Experimental results

LaB6 (Pm-3m, CaB6-type cubic, 300 K) by measurement -> resistivity 8.9 μΩ cm
Ni80Fe20 (Fm-3m, fcc solid solution, 295 K) by measurement -> resistivity 14.5 μΩ cm
Ca3Rh4Sn13 (Pm-3n, 300 K) by measurement -> resistivity 112 μΩ cm
SrMoO3 (Pm-3m, perovskite, 300 K) by measurement -> resistivity 5.1 μΩ cm
YbNi4P2 (P42/mnm, ceramic, tetragonal ZrFe4Si2 type, 300 K) by measurement -> resistivity 120 μΩ cm
FeCo3N (Pm-3m, 25 nm, 300 K) by measurement -> resistivity 102 μΩ cm
Bi3Re3O11 (Pn-3, KSbO3-type cubic, 300 K) by measurement -> resistivity 720 μΩ cm
Mn3Sn (P63/mmc, along c, 300 K) by measurement -> resistivity 236.6 μΩ cm